- Pt (Fm-3m, nanostructure): (111) plane spacing of fcc Pt nanoparticles with 22 at.% Co (Pt:Co = 3.54), contracted from 227 pm in pure Pt nanoparticles of the same study: value (measured) 223 pm
- K3BP2 (C2/c): B-P bond length in the linear [P-B-P]3- anion of unsubstituted K3BP2 (x = 0); the bond lengthens to 186.8 pm (B-As) when all P is replaced by As: value (measured) 176.7 pm
- Te2Br (Pnma, 293 K): Te-I bond length for I replacing Br (not Te) on the halogen site with the shorter bonds (Te1-I1) in Te2Br0.65I0.35; Te-Br on the same site of this crystal is 296.5 pm: value (measured) 303.6 pm
- Ba3LiN (P63/mmc, powder): Shorter of the two Bi-Ba neighbour distances in hexagonal Ba3BiN, the end member with all Li of LiBa3N replaced by Bi (x = 1): value (measured) 380.7 pm
- Bi2Pt (Pa-3): Lattice constant a (hexagonal axes) of trigonal P31m gamma-PtBi2, the high-temperature polymorph of cubic Pa-3 PtBi2: value (measured) 657.3 pm
- Ba(FeAs)2 (I4/mmm): Ba-P distance in BaFe2As2 with 29% of the As replaced by P (the Ba-As distance in the undoped crystal is 338.64 pm): value (measured) 344 pm